For La3Sb4Au3, the bandgap is 0.15 eV. CeAuAl3 has a bandgap of 0 eV. It is a metal. AuSn is a metal, with no bandgap. Rb3AuP2Se8 is a semiconductor with a bandgap of 2.22 eV. The bandgap of FeAs is 0 eV, as it is metallic. How wide is the bandgap in FeAsSe? It's about 0.6 eV. BaFe4As12 is a metal, with no bandgap. CrAsRh is a metal (E_g = 0 eV). In0.99Ga0.01As exhibits a bandgap of 0.41 eV. E_g(As2Se3) = 2.1 eV.